Experimental results

## C (Fd-3m, 295 K)
Experimental results
thermal conductivity of the isotopically enriched crystal: 3100 W/(m K)